Band gap
- BaAu2S2: 2.49 eV
- HfS1.2Se0.8: 1.66 eV